Laboratory data

## GaAs (F-43m): Linear coefficient (initial slope) of the GaAs-like transverse optical (TO) phonon frequency of AlxGa1-xAs in Al fraction x, in the fit to experiment 268.50 - 5.16x - 9.36x^2 cm-1; negative means the mode softens as Al is added
Experimental results
value: -5.16 cm-1 per unit Al fraction x